formula & method & value [nm] \\
\hline
KClO3 (P21/m): Peak wavelength of the optical absorption band, stable at room temperature, that irradiation adds to KClO3, attributed to the ozonide ion O3- on a chlorate site (a chlorate ion that has lost its Cl atom, i.e. a Cl vacancy); the assignment is tentative, Cl2O6 being the review's alternative & experiment & 461 \\
CaF2 (Fm-3m): Peak wavelength of the C absorption band (6s2 to 6s6p, dipole-allowed 1S0 to 1P1) of dilute Pb2+ replacing Ca in CaF2, an impurity transition inside the host's band gap (Pb amount not stated) & experiment & 154 \\
SnO2 (Pa-3, powder): Lattice constant c of the orthorhombic alpha-PbO2-type (Pbcn) polymorph of SnO2 at ambient pressure. Absolute value, not a change from Pa-3 & experiment & 0.5214 \\
Mn3Sn (P63/mmc, film): Approximate magnetically inactive thickness: the part of a Mn3Sn layer that adds nothing to its weak spontaneous magnetisation, from a 10-100 nm thickness series. The films lie between Ta and MgO and are (1-100) oriented or polycrystalline, not (0001) & experiment & 7 \\
TiAl (P4/mmm): Basal edge a of the four-atom face-centred L1_0 cell (sqrt(2) times the primitive a) of TiAl with 13.7 at.% Zr and 46.3 at.% Al; Zr-free TiAl has 0.4000 nm & experiment & 0.4095 \\
MgMoO4 (C2/m, 295 K): Peak wavelength of the higher-energy Cr3+ d-d absorption band (4A2 to 4T1, a transition within the dopant ion, not a band edge) in MgMoO4 with 0.48 at% Cr on Mg sites, at room temperature, light polarised along the Ng optical axis & experiment & 493 \\
WS2 (P63/mmc, film, 1 layer): Red shift of the exciton photoluminescence wavelength of monolayer WS2 with about 0.3% of W replaced by Nb, doped (637.5 nm) minus undoped (626.9 nm); positive means longer wavelength and a smaller optical gap & experiment & 10.6 \\
YVO4 (I41/amd): Approximate wavelength of the Cr5+ internal d-d absorption band 2A1 -> 2E, which lies within the band gap, in YVO4 doped with 1.0-1.5 at.% Cr (co-doped with 3 at.% Yb) & experiment & 640 \\
Si (Fd-3m, film): Average nearest-neighbour Si-Ga bond length around substitutional Ga in heavily doped silicon (+/-0.004 nm), equal within error to the host Si-Si bond of 0.235 nm & experiment & 0.237 \\
SrHfO3 (Pnma, powder): Wavelength of the second (higher-energy) sub-gap excitation band of the 334 nm luminescence centre in Sr-deficient SrHfO3; the centre is thought to involve the Sr vacancy, but its nature is not established & experiment & 221 \\
Cr (Im-3m, film, 7.3 nm, (110) face): Period of the charge-density wave seen on the (110) surface of a Cr island 7.3 nm thick on W(110); it is shorter than the 5.23 nm found where the same island is 3.7 nm thick & experiment & 4.96 \\
WS2 (P63/mmc, film, 1 layer): Red shift of the exciton photoluminescence wavelength of monolayer WS2 with about 0.2% of W replaced by Nb, doped minus undoped (626.9 nm); positive means longer wavelength and a smaller optical gap & experiment & 3.7 \\
TiPd (Pm-3m, polycrystal, 823 K): Lattice constant c (the long axis) of the orthorhombic B19 (Pmma) martensite of TiPd at 823 K, just below its reverse transformation to the CsCl-type phase; this axis comes from a <101> face diagonal of the cubic cell (cubic a = 0.318 nm at 873 K) & experiment & 0.481 \\
LiTaO3 (R3c, 85 K): Peak wavelength of the in-gap absorption band that appears in LiTaO3 on oxygen loss (1 h in argon at 850-925 °C, amount not given) and grows with reduction temperature; the author assigns it to an oxygen-vacancy F centre, while later work assigns reduction-induced absorption to Ta bipolarons & experiment & 470 \\
NaF (Fm-3m, 295 K): Peak wavelength of the ultraviolet absorption band inside the gap of mercury-doped NaF assigned to isolated monovalent Hg+ ions, at room temperature & experiment & 224 \\
La2(WO4)3 (C2/c, powder, 295 K): Peak wavelength of the broad ligand-to-metal charge-transfer band (O2- to Eu3+, overlapping O2- to W6+) in the room-temperature excitation spectrum of the 618 nm Eu3+ emission, with 1 mol% of La replaced by Eu & experiment & 286 \\
KI (Fm-3m, 80 K): Peak wavelength of the D' absorption band of Pb2+ centres in Pb2+-doped KI single crystals at 80 K & experiment & 252.3 \\
UBi2 (P4/nmm, (001) face): Approximate in-plane lattice constant of the square lattice seen by STM on small (001) facets of vacuum-cleaved UBi2 (the spacing itself, not a change); it matches the bulk a = 0.4445 nm & experiment & 0.45 \\
Al2O3 (R-3c): Peak wavelength of the first charge-transfer absorption band that a few ppma of Ni3+ on Al sites add inside the gap of corundum (an electron lifted from the valence band to Ni3+; the band's maximum, about 3.1 eV, not its onset or the host's gap) & experiment & 400 \\
TaGaO4 (P2/c, powder): Wavelength of the Cr3+ 4T2 to 4A2 emission peak, a d-d transition below the host gap, in GaTaO4 with 0.6% of the Ga replaced by Cr (Cr assigned to the Ga site, not the Ta site), at room temperature & experiment & 840 \\
Ba3Y4O9 (R3, powder): Peak wavelength of the O2- to Eu3+ charge-transfer band (valence-band electron into the empty Eu 4f level) in the room-temperature excitation spectrum of Ba3Y4O9 with Eu on 6% of the Y sites & experiment & 264 \\
TiAl2O5 (Cmcm, powder): Wavelength of the spin-allowed d-d absorption band 3A2(F) to 3T1(P) of octahedral Ni2+ in Al2TiO5 (Al2-2xNixTi1+xO5, x = 0.1 to 0.4; Ni2+ plus Ti4+ replace two Al). It is a transition within the dopant ion, just below the host's absorption edge in energy & experiment & 425 \\
NaF (Fm-3m, 82 K): Peak wavelength of the ultraviolet absorption band inside the gap of mercury-doped NaF assigned to isolated monovalent Hg+ ions, with liquid-nitrogen cooling & experiment & 220 \\
KBr (Fm-3m): Wavelength of the Tl+ B absorption band (second Tl+ transition, inside the host gap) in KBr with 0.0125 mol% Tl on K sites; approximate peak position & experiment & 220 \\